Cu(NCS)2's bandgap is about 1.3 eV.

Nb2CS2 is a metal (Eg = 0 eV).

Eg(Na2FeH4C5(N2O)3) = 2.45 eV.

RbCdCO3F is characterized by a bandgap of 5.35 eV.

CsPbCO3F has a bandgap of about 4.15 eV.

Ce2C3 has no bandgap: it is a metal.

Zr2SC is metallic, so its bandgap is 0 eV.

Pu2C3 is a metal, with no bandgap.

The valence and conduction bands of Na3C3N3O3 are separated by 5.06 eV.

SnC2(SN)2's bandgap is 3.37 eV.